Band gap
- Ba3SiO: 0.62 eV
- BaTeO3 (P21/m): 3.7 eV
- Ba2As1.25Bi0.75Se5: 1.37 eV
- Ba2CdTeO6: 3.3 eV